Another example is Ni(HO)₂, with a band gap of 3.5 eV.

For Si₆O₃H₆, the band gap is 2.6 eV.

The band gap in aluminium hydride amounts to 3.72 eV.

The band gap of C₁₄H₈S₂ is 3.25 eV.

Lanthanum dihydride (LaH₂) is a metal ($E_g$ = 0 eV).

NaH₃(SeO₃)₂'s band gap is 4.95 eV.

Another example is dihydrogen monoxide (H₂O), with a band gap of 7.4 eV.

Another example is C₂H₈CdI₂N₄S₂, with a band gap of 3.83 eV.

$E_g$(C₁₀H₄N₄S₄) = 2.61 eV.

Zn₂BHO₄ is characterized by a band gap of 5.33 eV.